Band gap
- Li4CdSn2S7: 2.59 eV
- Rb2AgPS4: 2.6 eV